CaNi2
Bandgap: 0 eV

NiZr2
Bandgap: 0 eV